magnesium germanium diphosphide
Band gap: 2.0 eV

Co(SiP)3
Band gap: 1.46 eV

trimagnesium diphosphide (Mg3P2)
Band gap: 1.6 eV

ScV0.3P0.7O4
Band gap: 3.94 eV

Cd3As1.32P0.68
Band gap: 0.23 eV

Te2P2O9
Band gap: 4.3 eV

CuGe2P3
Band gap: 0.9 eV

As0.72P0.28
Band gap: 0.17 eV

CrAg(PS3)2
Band gap: 1.32 eV

sodium tetrathiophosphate (Na3PS4)
Band gap: 4.05 eV